OsP2 is a semiconductor whose band gap is approximately 1.2 eV.

OsP4 has a band gap of approximately 0.4 eV.

OsW is a metal (Eg = 0 eV).

OsSiZr is a metal, with no band gap.

Os2Si3 is characterized by a band gap of 2.3 eV.

Mo3Os is a metallic conductor, and has no band gap.

OsS2 is known to have a band gap of about 2.0 eV.

LaOs4As12 is a metal (Eg = 0 eV).

OsTa is a metal (Eg = 0 eV).

NdOs4Sb12 is a metal (Eg = 0 eV).